Table 2. Band gap of some solids
Material	Eg (eV)
CsZnHoTe3	2.12
HoVO4	3.79